For barium selenide, the band gap is 3.7 eV.

The band gap of BaFe1.79Se3 is 0.3 eV.

What is the band gap of Ba2Mg(BO2)6? It is 6.97 eV.

For Ba2FeBiS5, the band gap is around 1.28 eV.

Ag2BaGeSe4 is known to have a band gap of 1.57 eV.

How wide is the band gap in Ba2ZrTiO6? It's about 3.3 eV.